The conduction band of Sc2Se3 lies 2.13 eV above its valence band. How wide is the bandgap in Nd2Se3? It's around 1.6 eV. The bandgap of CsInSn2Se6 is about 1.78 eV. NiPSe3 and Cd0.37Zn0.63Se have bandgaps of 1.2 and 2.23 eV, respectively. CuRh2Se4 has a bandgap of 0 eV. It is a metal.